Cs4Cd(BiCl6)2
Gap: 3.2 eV

bismuth sulfochloride
Gap: 1.89 eV

cesium europium trichloride
Gap: 2.91 eV

lithium chloride
Gap: 9.4 eV

C18H10Cl2O2S2
Gap: 2.08 eV

GdBi2ClO4
Gap: 2.34 eV